{"formula": "AgInO2 (R-3m, optical onset)", "source": "experimental", "optical gap [eV]": 1.9}
{"formula": "BaBrF (P4/nmm, excitation spectrum threshold)", "source": "experimental", "optical gap [eV]": 7.6}
{"formula": "BN0.9828S0.0172 (P-6m2, film, 1 layer, UV-vis absorption)", "source": "experimental", "optical gap [eV]": 5.69}
{"formula": "Ge0.96Sn0.04O2 (P42/mnm, ellipsometry)", "source": "experimental", "optical gap [eV]": 4.44}
{"formula": "Mg2SiO4 (Pnma, optical absorption and reflectivity)", "source": "experimental", "optical gap [eV]": 8.4}
{"formula": "ZnTe (P63mc, nanostructure, 1.5 nm, (11-20) face, UV-Vis absorption)", "source": "experimental", "optical gap [eV]": 3.13}
{"formula": "Sn0.925Co0.075O2 (P42/mnm, doped, rutile, UV-vis absorption, 300 K)", "source": "experimental", "optical gap [eV]": 3.73}
{"formula": "Lu2Si2O7 (C2/m, exciton peak in synchrotron VUV luminescence excitation, 10 K)", "source": "experimental", "optical gap [eV]": 7.15}
{"formula": "Cs2AgBiCl6 (Fm-3m, from a Tauc plot for an indirect gap, at an unstated temperature, by diffuse reflectance, on a single crystal)", "source": "experimental", "optical gap [eV]": 2.5}
{"formula": "Na3Sn2ClF6 (R-3c, UV-vis-NIR diffuse reflectance edge)", "source": "experimental", "optical gap [eV]": 3.88}
{"formula": "MoSe2 (R3m, 3-layer polytype, nanostructure, 2 layers, photoluminescence, 4 K)", "source": "experimental", "optical gap [eV]": 1.4}
{"formula": "Cd3As2 (I41/acd, infrared reflectivity, 5 K)", "source": "experimental", "optical gap [eV]": 0.2}
{"formula": "Cd0.96Sr0.04O (Fm-3m, film, optical transmittance)", "source": "experimental", "optical gap [eV]": 2.49}
{"formula": "ZnMoO4 (P2/c, at an unstated temperature, by optical absorption, on a powder of microcrystals)", "source": "experimental", "optical gap [eV]": 3.17}
{"formula": "Sr0.99Eu0.01Al2O4 (P21, host absorption edge in VUV luminescence excitation, 4 K)", "source": "experimental", "optical gap [eV]": 6.6}
{"formula": "WS2 (P-6m2, film, 1 layer, photoluminescence band centre)", "source": "experimental", "optical gap [eV]": 2.02}
{"formula": "Zr(WO4)2 (P213, at an unstated temperature)", "source": "experimental", "optical gap [eV]": 4.0}
{"formula": "Cs2Sn0.5Ti0.5Br6 (Fm-3m, vacancy-ordered double perovskite, cubic, optical absorption)", "source": "experimental", "optical gap [eV]": 1.82}
{"formula": "Rb2ZrCl4Br2 (Fm-3m, optical band gap)", "source": "experimental", "optical gap [eV]": 3.78}
{"formula": "C14H8S2 (P21/c, powder, absorption edge in diffuse reflectance)", "source": "experimental", "optical gap [eV]": 3.25}
{"formula": "Li2O (Fm-3m, optical absorption)", "source": "experimental", "optical gap [eV]": 6.6}
{"formula": "Tl4PbI6 (Pbam, at room temperature, from the optical absorption edge, on a crystal)", "source": "experimental", "optical gap [eV]": 2.35}
{"formula": "Y2Mo4O15 (P21/c, roughly, from a Tauc plot for an indirect gap, at an unstated temperature, by diffuse reflectance, on a powder)", "source": "experimental", "optical gap [eV]": 3.5}
{"formula": "Cs2NaScI6 (Fm-3m, powder, diffuse reflectance)", "source": "experimental", "optical gap [eV]": 3.1}